| Crystal | $E_g$ (eV) |
|---|---|
| Tl2SnHgSe4 | 1.26 |
| CsSnBrCl2 | 2.42 |
| SnS1.76Se0.24 | 1.95 |
| Nb2SnO6 | 2.3 |
| Nb3Sn | 0 |
| Cs2Sn2IBr5 | 1.71 |
| Sn7Ru3 | 0 |
| Cu4SnS4 | 0.92 |
| CsSnCl3 | 2.8 |
| La3SnGa5O14 | 4.6 |